Nb₃Te₄
Band gap: 0 eV

Sr₂ZnTeO₆
Band gap: 4.14 eV

ZrGeTe₄
Band gap: 0.5 eV

RbCuTeS₃
Band gap: 1.95 eV

Cd0.9482Zn0.0518Te
Band gap: 1.54 eV

caesium telluride
Band gap: 3.3 eV

silver indium telluride
Band gap: 0.96 eV

CsCdTmTe₃
Band gap: 2.01 eV

Cd0.99Be0.01Te
Band gap: 1.53 eV

MnCd₄Te₅
Band gap: 1.72 eV